Ga0.75In0.25Sb
Band gap: 0.5 eV

InAs0.76P0.24
Band gap: 0.61 eV

In2Au
Band gap: 0 eV

CsIn0.33W1.67O6
Band gap: 3.5 eV